Some typical values of the band gap are 1.41 eV for SnS0.4Se1.6, 1.5 eV for NaSn0.5Fe0.5S2, 3.6 eV for tin dioxide and 2.75 eV for bismuth tin oxide (Bi₂Sn₂O₇).